Laboratory data

When Ba3Sc0.5In1.5O5Cu2S2 (I4/mmm, diffuse reflectance) is measured, the band gap is 2.1 eV.